- EuEr2O4 (Pnma, powder): unit cell (measured) b = 3.392 Å
- PtS (P42/mmc): unit cell (measured) a = 3.47 Å, c = 6.1 Å, 18.36 Å³ per atom
- Ho2Ge2O7 (P41212): unit cell (measured) a = 6.807 Å
- SmSI (R-3m): unit cell (measured) a = 4.547 Å, c = 32.63 Å, 32.46 Å³ per atom
- KCd6P7O24 (P21/m, 293 K): unit cell (measured) 12.64 Å³ per atom
- Mg3WN4 (Fm-3m): unit cell (measured) a = 4.3 Å
- MgAg0.965Ni0.005Sb0.99 (I-4c2, doped, tetragonal alpha, 20 K): unit cell (measured) a = 9.118 Å, c = 12.622 Å
- C5HCl3 (P21/c, 293 K): unit cell (measured) 15.67 Å³ per atom
- CuH3C5I4N (P-1, 223 K): unit cell (measured) 20.22 Å³ per atom
- Mn5Si0.2P0.8B2 (I4/mcm, 295 K): unit cell (measured) a = 5.546 Å, c = 10.469 Å
- B2F4 (P21/c): unit cell (measured) a = 4.826 Å
- Tm2V2O7 (Fd-3m): unit cell (measured) a = 9.973 Å